$E_g$(CuIn3Se5) = 1.21 eV.

Take the forbidden gap of bismuth selenide iodide (BiSeI) to be 1.32 eV.

K0.8Fe1.6Se2's forbidden gap is about 0.5 eV.

For KCu4Se3, the forbidden gap is zero.

SrZnSiSe4 has a wider forbidden gap (1.93 eV) than KCeSe4 (1.59 eV).